LaZnAsO
Band gap: 1.5 eV

LaMgNi4
Band gap: 0 eV